Reported measurements

In2O3 (Ia-3, powder): Fraction of the 8b cation sites occupied by Sn in reduced In2O3 with 2.9 cation % Sn overall, uncertainty 0.03; the 24d sites hold 0.01, so Sn prefers 8b | experimental | value 0.09 Sn atoms per 8b site